Li0.1Zn0.9Ge1.1Ga0.9N3
Band gap: 3.1 eV

Zn0.51Ga0.49N0.49O0.51
Band gap: 2.65 eV

Zn₂InGaO₅
Band gap: 3.23 eV

CsZnAgS₂
Band gap: 2.12 eV